## UCu2Ge2 (I4/mmm, 2 K)
Measured results
saturation moment per atom: 0.35 μB

## NdN (Fm-3m, film, 95 nm)
Measured results
saturation moment per atom: 0.78 μB

## CeCo4Al (P6/mmm, 4 K)
Measured results
saturation moment per atom: 0.33 μB

## GdCo3B2 (P6/mmm)
Measured results
saturation moment per atom: 1.1 μB

## Co1.8MnGa1.2 (F-43m, 5 K)
Measured results
saturation moment per atom: 0.74 μB

## Fe0.5Cu0.5Cr2S4 (Fd-3m, 4 K)
Measured results
saturation moment per atom: 0.46 μB

## Tm0.5Dy0.5Al2 (Fd-3m, 2 K)
Measured results
saturation moment per atom: 2.7 μB

## CoS2 (Pa-3, pyrite)
Measured results
saturation moment per atom: 0.3 μB

## YbOCl (R-3m, layered trigonal R-3m, along c, 1.8 K)
Measured results
saturation moment per atom: 0.53 μB

## Fe2P (P-62m, 4.2 K)
Measured results
saturation moment per atom: 0.98 μB

## EuIn2As2 (P63/mmc, hexagonal, 5 K)
Measured results
saturation moment per atom: 1.4 μB

## FeCoSn (P63/mmc, polycrystal, 5 K)
Measured results
saturation moment per atom: 0.98 μB